Ca0.98Mg0.02TiO3 is a wide-gap material. Its band gap is 3.44 eV.

Zr0.8Ti0.2S3 is characterized by a band gap of approximately 1.65 eV.

The band gap of Ti₂S is 0 eV, as it is metallic.

TiO₂ (rutile)'s band gap is around 3.0 eV.

Ti0.96Cu0.04O2 is a wide-gap material. Its band gap is around 3.06 eV.

For trititanium tetranitride, Eg = 0.93 eV.